The band-gap energy is 5.18 eV for La(OH)SO4, 2.6 eV for SrCdGeS4, 0 eV for CuCr2S4, 2.91 eV for Ba4Ge3S9Cl2, 1.48 eV for Ir6In32S21, 1.41 eV for CsCu5S3, 1.5 eV for Cu2FeSnS4, 1.7 eV for RbHfCuS3, 3.21 eV for Ba2SnS3F2 and 0.99 eV for CuInS0.4Se1.6.